LaSe is a metallic conductor, and has no band gap.

PbSeO₄ has a 4.3 eV band gap.

How wide is the band gap in GaV₄Se₈? It's 0.17 eV.

Li₂In₂SiSe₆ is known to have a band gap of around 2.54 eV.